The valence and conduction bands of Tl3Bi3(PS4)4 are separated by around 1.88 eV. Cs2AgTlBr6 (E_g = 0.95 eV) is a semiconductor. It takes about 2.5 eV to lift an electron across the bandgap of Cs2Tl2Cl6. It takes around 0.34 eV to lift an electron across the bandgap of Tl4PbSe3. The valence and conduction bands of thallium lead triiodide (TlPbI3) are separated by 2.3 eV. Another example is TlS2, with a bandgap of 1.4 eV.